Table 9. Band gap of some solids
Material	$E_g$ (eV)
Si0.046Ge0.945Sn0.009	0.7
CaGaSi	0
Mn0.47Zn0.53SiN2	3.8
Fe5SiB2	0
LaIrSi3	0
LaPd2Si2	0